| Compound | Band gap (eV) |
|---|---|
| SiBiTe3 | 0.25 |
| YPdBi | 0.1 |